Sb1.97Cr0.03Te3's bandgap is about 0.17 eV. CrPS4 (C2) is a semiconductor. Its bandgap is 2.0 eV. Eg(Sr2CrNbO6) = 2.36 eV. LaCrGe3 has no bandgap: it is a metal. The valence and conduction bands of GdCrO3 are separated by 3.21 eV. The valence and conduction bands of HgCr2Se4 are separated by about 0.84 eV.